Consider Sr4Ta2O9, which has a band gap of 4.81 eV. What is the band gap of Cu2SrSiS4? It is approximately 3.04 eV. Sr1.31Pb0.69GeSe4 has a band gap of 1.65 eV. Sr0.25Pb1.75GeSe4 possesses a band gap of 1.45 eV. The band gap in Sr4V2(Se2O7)3 amounts to approximately 2.66 eV. How wide is the band gap in Sr2TaInO6? It's about 3.84 eV. SrPd3O4 has a 0.22 eV band gap. Consider Cu2SrGeS4, which has a band gap of 2.8 eV. The accepted value for the band gap of SrBiClO2 is 3.5 eV. SrSi6N8 is a wide-gap material whose band gap is 3.6 eV.